compound & method & value [eV] \\
\hline
Cd(InS2)2 (Fd-3m, film): S vacancy level in CdIn2S4: energy of the room-temperature photoluminescence band assigned to an electron falling from the sulfur-vacancy donor level to the valence band (optical height above the valence band; assignment follows earlier work) & experiment & 1.76 \\
WS2 (P63/mmc, film, 1 layer): Energy of the in-gap state of an isolated V atom on a W site in monolayer WS2 (about 0.15% V), measured upward from the valence band maximum & experiment & 0.35 \\
CsCl (Pm-3m): Migration enthalpy of a Cs (cation) vacancy in CsCl: the positive barrier for one vacancy hop, estimated from diffusion and conductivity measurements & experiment & 0.6 \\
RbI (Fm-3m): Migration enthalpy (barrier for one hop) of the Rb vacancy in RbI & experiment & 0.6 \\
GaSe (P63mc): Height above the valence-band top (positive = into the gap) of the shallower acceptor level in Cd-doped p-type GaSe, the final state of the 1.62 eV donor-acceptor emission (77 K) that appears on Cd doping; Cd amount not stated & experiment & 0.13 \\
In2O3 (R-3c, film, (0001) face, 300 K): Band bending at the (0001) surface of corundum-type In2O3 relative to the film's interior (positive = downward, electron accumulation; +/-0.16 eV). Approximate, since the bulk Fermi level was found with the effective mass of cubic In2O3 & experiment & 0.46 \\
TiO2 (I41/amd, powder): Band gap of brookite (Pbca) TiO2 from an indirect-transition Tauc plot, against 3.25 eV for anatase measured the same way, so no change from anatase; a direct-transition fit gives 3.44 eV for brookite and 3.50 eV for anatase & experiment & 3.25 \\
SiC (P63mc, 6-layer polytype): Height of the Zn-related deep level above the valence band edge (E - Ev, positive upward into the gap) in p-type 6H-SiC, for trace Zn formed by decay of implanted 67Ga; lattice site not determined & experiment & 1.16 \\
Zr (P63/mmc): Solution energy of interstitial H (tetrahedral site) in hcp Zr, per H atom, relative to half an H2 gas molecule (negative means exothermic) & experiment & -0.66 \\
GeO2 (P42/mnm): Photon energy of the fast sub-gap luminescence band of rutile GeO2 crystals, ascribed to the singlet-to-singlet transition of an oxygen-deficient centre modified by sodium from the growth flux (not shown to be an isolated oxygen vacancy). It is an emission energy within the centre, not a shift of the gap & experiment & 3 \\
SnSe2 (P-3m1, nanostructure, 3 layers): Photon energy of the excitonic absorption feature (local transmittance minimum, above the indirect gap) of a 3-layer SnSe2 flake; it moves to higher energy as layers are added & experiment & 2.14 \\
MgO (Fm-3m, film, 2.3 nm): Approximate shift of the Fermi level within the gap (positive is towards the valence band) in an 11-monolayer MgO film on Mo(001) with N on 4% of the anions, relative to an undoped film of the same thickness. The N site was not determined and may include N-N dimers & experiment & 1 \\
GaP (F-43m): First acceptor level (-/0, Fe2+/Fe3+) of dilute Fe on the Ga site of GaP, above the valence-band top, as the transition enthalpy from thermal emission and capture rates & experiment & 0.82 \\
ZnSe (F-43m): Band-gap bowing parameter b of Se-rich ZnSe1-xOx, approximate (positive b means the gap lies b·x(1-x) below the straight line from ZnSe to ZnO) & experiment & 8 \\
CdTe (F-43m): Band-gap bowing parameter b of CdTe(1-x)S(x), S replacing Te, in Eg = (1-x)Eg(CdTe) + x Eg(CdS) - b x(1-x); one b for the whole CdTe-CdS range, not the dilute limit. Positive b puts the gap below the straight line, so a little S lowers CdTe's gap (measured by Ohata et al. 1973) & experiment & 1.74 \\
TiO2 (I41/amd, nanostructure): Conduction-band edge on the absolute (vacuum) scale of anatase with 20% of Ti replaced by Zr, from Mott-Schottky measurements; undoped anatase gave -4.14 eV, so Zr raises the edge toward the vacuum level & experiment & -3.9 \\
AlV2O4 (Fd-3m): Approximate activation energy of electrical conduction (not an optical gap) in cubic Fd-3m AlV2O4 above its 700 K transition, down from 0.39 eV in the charge-ordered rhombohedral phase below it & experiment & 0.26 \\
GaN (F-43m, film, 13 K): Photon energy of the high-energy half-intensity edge of the luminescence (the Fermi level in the filled conduction band) of cubic GaN doped with Ge to its limit, 3.2e20 free electrons per cm3, at 13 K; band filling lifts it above the undoped gap of 3.293 eV & experiment & 3.8 \\
SiC (P63mc, film, 4H): activation energy for formation of Z1/2 centre & experiment & 4.3 \\
CdTe (F-43m): Height of the Fe 3d deep donor level above the valence-band maximum in CdTe with 3% of the Cd replaced by Fe (positive means inside the gap), from surface photovoltage spectroscopy & experiment & 0.15 \\
TiO (C2/m, polycrystal, 295 K): Threshold energy to knock a Ti atom off its site, leaving a Ti vacancy, in ordered monoclinic TiO (Ti5O5) under electron irradiation at room temperature: lower end of the measured 6.0-7.5 eV bracket (a kinetic displacement threshold, not a vacancy formation energy) & experiment & 6 \\
AgCl (Fm-3m): Arrhenius activation energy for diffusion of dilute Au+ in AgCl by the interstitial mechanism (intrinsic regime, not suppressed by a chlorine atmosphere) & experiment & 0.47 \\
Al2O3 (R-3c, powder): Energy above the Cr3+ ground state of the second spin-allowed d-d band (4A2 to 4T1, band maximum) inside the gap of Al2O3 with 2.16 wt% Cr & experiment & 3.1 \\
CuSbS2 (Pnma, nanostructure): Indirect band gap of thin CuSbS2 platelets, 1-5 nm thick (the gap itself, not a shift; platelets 25-50 nm thick give 1.51 eV) & experiment & 1.44 \\